V3Au
Band gap: 0 eV

AlAu4
Band gap: 0 eV

NdAl4Ge2Au
Band gap: 0 eV

AuZn3
Band gap: 0 eV

Mn2Au
Band gap: 0 eV

AuPb2
Band gap: 0 eV